Measured properties

[experimental] Fe2O3 (R-3c, powder): Change of the hexagonal lattice constant c of hematite per mol% of Fe replaced by Al (Al/(Al+Fe), 0 to 18 mol%), with the effect of structural OH separated out by multiple regression; negative means contraction: value = -0.00512 Å per mol% Al